Gap
- PdSb: 0 eV
- Pm: 0 eV
- PrSi: 0 eV
- Pr2Ru2O7: 0.25 eV
- PrSF: 2.6 eV
- Pr2TeO6: 3.7 eV